Values from experiment

| compound | bulk modulus [GPa], experimental |
|---|---|
| CeRh2Si2 (I4/mmm, powder, 295 K) | 139 |
| GaCuS2 (I-42d) | 97 |
| Pu0.9764Ga0.0236 (Fm-3m, 299.9 K) | 30.8 |
| LuFe2O4 (C2/m, powder, 298 K) | 132 |